Measured properties

Q: What bulk modulus has been measured for V15Pd (Im-3m)?
A: 168 GPa.

Task: give the experimental result for WC (P-6m2, powder).
Answer: bulk modulus 397 GPa